Ferric iodate (Fe(IO3)3) has a gap of 2.1 eV.

Co2FeGa is a metal, with no gap.

What is the gap of CaRbFe4As4? It has none, as it is a metal.

FeBe2 has a gap of 0 eV. It is a metal.

It takes 0.16 eV to lift an electron across the gap of FeNiSb6.

Zr2Fe is a metallic conductor, and has no gap.